Reported measurements

## GaPt3 (P4/mbm, polycrystal)
Experimental results
unit cell: a = 5.47 Å, c = 7.89 Å

## ZnMnO3 (R-3, 295 K)
Experimental results
unit cell: a = 4.961 Å, c = 13.788 Å

## SbAsF8 (P21/m)
Experimental results
unit cell: 15.48 Å³ per atom

## Sr3Rh2O7 (Ccce, powder, bilayered Ruddlesden-Popper, orthorhombic Bbcb, Bbcb setting, 300 K)
Experimental results
unit cell: a = 5.474 Å, b = 5.472 Å, c = 20.875 Å

## EuPt4Ge12 (Im-3, powder, 295 K)
Experimental results
unit cell: a = 8.643 Å

## Lu5Si3 (P63/mcm)
Experimental results
unit cell: a = 8.2 Å, c = 6.142 Å, 22.35 Å³ per atom

## C5H2Br2N (Cc, 110 K)
Experimental results
unit cell: 15.21 Å³ per atom

## CePdMg (P-62m)
Experimental results
unit cell: a = 7.673 Å, c = 4.104 Å

## BaTi0.96Sn0.04O3 (R3m, 173 K)
Experimental results
unit cell: a = 5.66 Å, c = 6.958 Å

## K4ThMo4O16 (I41/a, 293 K)
Experimental results
unit cell: a = 11.586 Å, c = 13.069 Å, 17.54 Å³ per atom

## CuCo2S3.4Se0.6 (Fd-3m, 295 K)
Experimental results
unit cell: a = 9.543 Å

## Na3HTe (Pm-3m, powder, cubic antiperovskite, 300 K)
Experimental results
unit cell: a = 4.767 Å